The bandgap is 0 eV for EuCuAs and 1.57 eV for Li0.2Na0.8AsSe2.